When CuC2S2O6F6 (P-1) is measured, the unit cell is 13.02 Å³ per atom.
Researchers measured Na2BaNi(PO4)2 (P-3m1, trigonal P-3m1, 100 K) and found that its unit cell is a = 5.281 Å, c = 6.959 Å.
Researchers measured Na3CoC2ClO6 (Fd-3, 123 K) and found that its unit cell is a = 13.996 Å, 13.18 Å³ per atom.
Researchers measured CdPdF6 (R-3) and found that its unit cell is c = 14.39 Å.
When LiCo0.99Cd0.01O2 (R-3m) is measured, the unit cell is c = 14.026 Å.
When ZrMo2 (Fd-3m) is measured, the unit cell is a = 7.589 Å.
Researchers measured Mn3SnN0.76 (Pm-3m, 295 K) and found that its unit cell is a = 4.061 Å.
Researchers measured BaVS3 (P63/mmc) and found that its unit cell is a = 6.719 Å, c = 5.619 Å, 21.97 Å³ per atom.
Researchers measured MgTi0.96Sn0.04O3 (R-3) and found that its unit cell is a = 5.053 Å, c = 13.897 Å.
When K3AlP3O9N (P213, cubic Na3Al(PO3)3N type, 293 K) is measured, the unit cell is a = 9.697 Å.
When CeO2 (Fm-3m, powder, cubic fluorite) is measured, the unit cell is a = 5.412 Å.
Researchers measured RbCuZrSe3 (Cmcm, 293 K) and found that its unit cell is c = 10.193 Å.